GeAs (Eg = 0.8 eV) is a semiconductor.

The band gap of In0.93Ga0.07As is about 0.48 eV.